K₂ZnS₂ has a 3.9 eV band gap. For Cu₂WS₄, Eg = 2.1 eV. HfS1.6Se0.4 possesses a band gap of about 1.73 eV. Zr0.2Ti0.8S3 exhibits a band gap of about 1.19 eV.